RhTa is a metal (Eg = 0 eV).

What is the forbidden gap of Ge10Lu5Rh4? It has none, as it is a metal.

Rh is a metal (Eg = 0 eV).

RhAsS is a semiconductor with a forbidden gap of around 1.2 eV.

The forbidden gap of LaRh5 is 0 eV, as it is metallic.

CeRhSi3 is metallic, so its forbidden gap is 0 eV.